The band gap is 1.8 eV for Pb₅S₂I₆, 2.13 eV for Cs3Bi2Br4.44I4.56, 2.31 eV for AsI₃(S₈)₃, 1.49 eV for IrI₃, 2.18 eV for Bi₄O₅I₂, 1.28 eV for SbTeI, 1.3 eV for I, 3.1 eV for Ba1.764H2.529I, 3.9 eV for Zn(IO₃)₂ and 1.5 eV for Cs₂TeI₆.